BaNbO(IO3)5 ($E_g$ = 3.64 eV) is a wide-gap material.

Ba5Nb4O15 and gadolinium orthoniobate (GdNbO4) have band gaps of 3.8 and 4.93 eV, respectively.

Triniobium aluminide is a metal ($E_g$ = 0 eV).

Nb3Te4 is metallic, so its band gap is 0 eV.

Ti70Nb30 has a band gap of 0 eV. It is a metal.